Sr2TaInO6 is a wide-gap material with a band gap of 3.84 eV. What is the band gap of YbInCu4? It has none, as it is a metal. Zn2In2S5 has a wider band gap (2.62 eV) than Cu0.8Ag0.2In5S8 (1.34 eV). Barium indate (Ba2In2O5) is a semiconductor whose band gap is approximately 2.94 eV. Consider indium oxide (In2O3), which has a band gap of about 2.8 eV.